Cu2ZnGeS1.08Se2.92 (I-4, external quantum efficiency edge) by measurement -> band gap 1.5 eV
IrI3 (C2/m, powder, diffuse reflectance, 295 K) by measurement -> band gap 1.49 eV
SnZrSe3 (Pnma, orthorhombic needle-like phase, spectroscopic ellipsometry, 300 K) by measurement -> band gap 1.0 eV
Sn2SbS1.8Se0.2I3 (Cmcm, diffuse reflectance) by measurement -> band gap 1.6 eV
AgYSiS4 (P21/c) by measurement -> band gap 3.18 eV
Ge0.66Sn0.34O2 (P42/mnm, spectroscopic ellipsometry) by measurement -> band gap 4.02 eV
Cu3VS4 (P-43m, nanostructure, UV-vis absorption) by measurement -> band gap 1.34 eV
NaHfCuSe3 (P21/m, powder, diffuse reflectance) by measurement -> band gap 1.3 eV
BaZr0.84Fe0.16O3 (Pm-3m, UV-vis diffuse reflectance) by measurement -> band gap 3.0 eV
InN (F-43m, film, spectroscopic ellipsometry) by measurement -> band gap 0.6 eV
SiC (P63mc, 8-layer polytype, optical) by measurement -> band gap 2.8 eV
Cu2CdGeSe4 (Pmn21, powder, external quantum efficiency edge) by measurement -> band gap 1.27 eV
Al0.28Ga0.72As (P63mc, photoluminescence peak, 2 K) by measurement -> band gap 1.74 eV
CdSe0.2Te0.8 (F-43m, room-temperature optical absorption) by measurement -> band gap 1.42 eV
In5As3P2 (F-43m, photoluminescence, 77 K) by measurement -> band gap 0.79 eV
CdS (F-43m, film, cubic (zincblende), optical transmission, 300 K) by measurement -> band gap 2.36 eV
Bi2Ga4O9 (Pbam, powder) by measurement -> band gap 2.75 eV
Sb2S3 (Pnma, powder, stibnite, orthorhombic, UV-vis reflectance) by measurement -> band gap 1.71 eV
RbLuS2 (R-3m, band edge in photoluminescence excitation) by measurement -> band gap 4.0 eV
P (Cmce, powder, orthorhombic black phosphorus, diffuse reflectance infrared spectroscopy) by measurement -> band gap 0.28 eV
SnS0.4Se1.6 (P-3m1, piezoreflectance, 300 K) by measurement -> band gap 1.41 eV
Mg0.56Zn0.44O (P63mc, wurtzite, steady-state photocapacitance) by measurement -> band gap 4.56 eV
ZnAl2Se4 (I-4, at 13 K, by optical spectroscopy, on a single crystal) by measurement -> band gap 3.52 eV
MgSnN2 (P63mc) by measurement -> band gap 2.3 eV